Gap
- Rb4CuSb2Cl12: 0.9 eV
- Cs3Sb1.86Bi0.14Cl9: 2.88 eV
- SiH0.8O0.1Cl0.1: 2.53 eV
- SrBiClO2: 3.5 eV
- CsPb2Cl0.93Br4.07: 3.88 eV
- CsPbBr2Cl: 2.57 eV
- VOCl: 2.0 eV
- Ba2B5O9Cl: 6.56 eV
- CuTe2Cl: 1.2 eV
- Hg2Cl2: 3.5 eV